AgNbO₃ and NdHfO₂N have bandgaps of 2.8 and 3.4 eV, respectively. CeTi₂O₆ is characterized by a bandgap of around 2.7 eV. DyMn₂O₅ and BaZr0.96Fe0.04O3 have bandgaps of 1.78 and 3.4 eV, respectively. How wide is the bandgap in Pr₄Se₃O₄? It's 1.87 eV. CdSiO₃ is an insulator whose bandgap is around 5.1 eV. How wide is the bandgap in KTiAsO₅? It's 3.29 eV. It takes 3.36 eV to lift an electron across the bandgap of Sr₂TiO₃F₂. It takes around 5.0 eV to lift an electron across the bandgap of Dy₂O₃.